V₃O₅ ($E_g$ = 0.62 eV) is a semiconductor.

The valence and conduction bands of Ti0.993V0.007O2 are separated by around 3.18 eV.